Laboratory data

formula	value (experimental) [%/GPa]
MgO (Fm-3m, 298 K): relative change of the thermal conductivity per GPa of pressure (positive for a rise), near ambient pressure, from measurements up to 1.2 GPa at about 298 K	5
BaIrO3 (C2/m, 9-layer polytype, powder, 295 K): relative change of the lattice constant c with pressure, up to 10 GPa at room temperature	-0.29